Cu2.09Zn1.06Ge0.95Se4 (E_g = 1.31 eV) is a semiconductor.

Li2ZnGeS4 is known to have an energy gap of 4.07 eV.